With an energy gap of around 1.4 eV, Ca3Cu2O4Cl2 is a semiconductor. Take the energy gap of Cs3Bi2Br6.75Cl2.25 to be 2.67 eV. The valence and conduction bands of Pb4SCl6 are separated by about 2.5 eV. RbPb2Cl5's energy gap is about 4.83 eV. It takes 1.4 eV to lift an electron across the energy gap of RhSeCl. CuAlBr3Cl exhibits an energy gap of 4.39 eV. Caesium magnesium chloride possesses an energy gap of 8.5 eV. Ca2BN2Cl is characterized by an energy gap of approximately 3.99 eV. For sodium chloride (NaCl), the energy gap is about 8.7 eV. The accepted value for the energy gap of Ag5P(S2Cl)2 is approximately 2.71 eV.